InAs0.81P0.19
Bandgap: 0.56 eV

ZnPS3
Bandgap: 3.4 eV

MnPS3
Bandgap: 3.0 eV

PdPAs
Bandgap: 0.45 eV